MgZn is a metal, with no band gap. The band gap of CsDyZnS3 is 3.84 eV. The band gap in Zn2InGaO5 amounts to 3.23 eV. E_g(Zn2BHO4) = 5.33 eV. ZnV2O6 (E_g = 2.09 eV) is a semiconductor. ZnCaOS is characterized by a band gap of 3.7 eV. Mn0.47Zn0.53SiN2 is a wide-gap material. Its band gap is 3.8 eV. Cu5Zn8 is metallic, so its band gap is 0 eV. Zn0.4Mg0.6WO4 is characterized by a band gap of around 4.76 eV. Cd0.877Zn0.123Te has a band gap of 1.58 eV.